The bandgap is 3.14 eV in Pb2V3Se5O18, against 2.29 eV in nickel orthovanadate.